Take the forbidden gap of Bi₂O₂NCN to be around 1.8 eV.

MgSiN₂ has a 5.6 eV forbidden gap.

SrSi₆N₈'s forbidden gap is around 3.6 eV.

The accepted value for the forbidden gap of C₂₂H₂₂N₂O₂S₂ is around 2.73 eV.